Table 3. Energy gap of some solids
Material	Eg (eV)
BaOs4Sb12	0
Cs3Sb1.7Bi0.3Cl9	2.85
diantimony trisulfide (Sb2S3)	1.7
Sn2SbS2I3	1.5
InSbSe3	1.1
KSb	0.9
copper antimony diselenide	1.1
Ga0.878In0.122As0.113Sb0.887	0.58
Ca5Sb2(NH)2	1.88
cesium antimony iodide (Cs3Sb2I9)	2.04